Some typical values of the gap are 1.0 eV for NbI5, 4.73 eV for EuNbO4, 0.12 eV for GaNb4Se8 and 1.9 eV for CuNb2O6.